Energy gap
- CuAl0.5Ga0.5Se2: 2.21 eV
- Tl₂CdGeSe₄: 1.71 eV
- RbSmGeSe₄: 2.2 eV
- Nd₂Se₃: 1.6 eV
- Na₂ZnSe₂: 2.9 eV
- CuGa₃Se₅: 1.82 eV
- TlGaSe₂: 1.93 eV
- Fe₂SiSe₄: 0.66 eV
- Hg₃Se₂Br₂: 2.22 eV
- Rb₄Pb(PSe₄)₂: 2.22 eV